The band gap in Ba2InSbSe5 amounts to 1.92 eV. E_g(BaGdCuSe3) = 1.96 eV. Another example is BaMgF4, with a band gap of about 9.5 eV. BaMoO4 has a 4.43 eV band gap. The band gap in BaGa2GeSe6 amounts to around 2.22 eV. Consider Ba5In4Te4S7, which has a band gap of around 2.13 eV.